## C3H5BNF4 (P-1, 100 K)
Experimental results
unit cell: 9.83 Å³ per atom

## FeSe (P4/nmm, 293 K)
Experimental results
unit cell: a = 3.779 Å, c = 5.511 Å, 19.68 Å³ per atom

## MgCO3 (R-3c, powder)
Experimental results
unit cell: a = 4.633 Å, c = 15.018 Å

## EuS (Fm-3m, rock salt, 300 K)
Experimental results
unit cell: a = 5.957 Å

## Cu9S5 (R-3m)
Experimental results
unit cell: a = 3.93 Å, c = 48.14 Å, 15.33 Å³ per atom

## Bi2Pb3S6 (Cmcm)
Experimental results
unit cell: a = 4.09 Å, b = 13.58 Å, c = 20.51 Å, 25.89 Å³ per atom

## FeGa3 (P42/mnm, powder)
Experimental results
unit cell: a = 6.265 Å, c = 6.557 Å

## C18H22N2O4 (P21/c, 295 K)
Experimental results
unit cell: a = 5.43 Å, b = 20.718 Å, c = 15.481 Å

## Y1.2La0.8Ni7 (R-3m, 3-layer polytype)
Experimental results
unit cell: a = 5.007 Å, c = 36.483 Å

## YMn2.99Zn15.24In3.77 (Fd-3m, cubic CeCr2Al20 type, 300 K)
Experimental results
unit cell: a = 14.502 Å

## Os0.5Ru0.5 (P63/mmc)
Experimental results
unit cell: a = 2.722 Å, c = 4.306 Å

## SrPd2Ge2 (I4/mmm, powder, ThCr2Si2-type body-centered tetragonal)
Experimental results
unit cell: a = 4.397 Å, c = 10.065 Å

## CdSe (P63mc, powder, wurtzite)
Experimental results
unit cell: a = 4.3 Å, c = 7.011 Å

## Pd1.01Te0.59Pb0.40 (P63/mmc)
Experimental results
unit cell: a = 4.155 Å, c = 5.69 Å

## NdClO (P4/nmm, powder)
Experimental results
unit cell: a = 4.014 Å, c = 6.756 Å

## Au2S (Pn-3m)
Experimental results
unit cell: a = 5.021 Å, 21.09 Å³ per atom

## In2Te5 (C2/c)
Experimental results
unit cell: 35.19 Å³ per atom

## CePdGa3 (Cmcm)
Experimental results
unit cell: a = 6.359 Å, b = 10.275 Å, c = 5.92 Å

## CaAg (Cmcm)
Experimental results
unit cell: a = 4.08 Å, b = 11.48 Å, c = 4.65 Å, 27.22 Å³ per atom

## LiCu2BP2H2O10 (C2/c, 296 K)
Experimental results
unit cell: 9.64 Å³ per atom

## ScPO4 (I41/amd, powder)
Experimental results
unit cell: a = 6.573 Å, c = 5.792 Å

## PuNi4 (C2/m)
Experimental results
unit cell: 13.89 Å³ per atom

## ZrRu (Pm-3m)
Experimental results
unit cell: a = 3.253 Å

## RbTi2P3O12 (R-3c, 295 K)
Experimental results
unit cell: a = 8.29 Å, c = 23.53 Å, 12.97 Å³ per atom